The band gap in Zn0.59Be0.41Se amounts to approximately 3.64 eV. The valence and conduction bands of K2Zn3Se4 are separated by approximately 3.0 eV. Consider ZnCdSe2, which has a band gap of 2.1 eV. Ba0.75Sr1.25ZnWO6 (E_g = 3.58 eV) is a wide-gap material. With a band gap of 4.75 eV, ZnI2 is a wide-gap material. E_g(AgZnPS4) = 2.76 eV. For K2ZnS2, the band gap is 3.9 eV. MgZn5 is a metal (E_g = 0 eV). How wide is the band gap in Sr2Ni0.6Zn0.4TeO6? It's approximately 3.8 eV. For ZnP2 (P41212), E_g = 2.21 eV.